Uranium diarsenide (UAs2) has a band gap of 0 eV. It is a metal. For BaCr2As2, the band gap is zero.